For SnMo₆S₈, the band gap is zero.

For diholmium trisulfide, Eg = 2.58 eV.

Eg(K₂Na₂Sn₃S₈) = 2.38 eV.

For PbGeS₃, Eg = 2.57 eV.

It takes 2.38 eV to lift an electron across the band gap of Ce₄Si₃S₁₂.

Ruthenium disulfide is a semiconductor whose band gap is approximately 1.3 eV.

Eg(Na0.3K0.7Ag2PS4) = 2.89 eV.

How wide is the band gap in tungsten disulphide? It's about 1.35 eV.

The accepted value for the band gap of Zn₃(PS₄)₂ is about 3.3 eV.

The band gap in C₁₈H₁₄N₂O₂S₂ amounts to about 2.46 eV.